Table 5. Band-gap energy of some solids
Material	$E_g$ (eV)
CuGaSnSe4	1.42
AgGaO2 (β)	2.18
GaP	2.26
LiGa2Ir	0
In0.821Ga0.179As	0.54
Ga2Sn2S5	2.14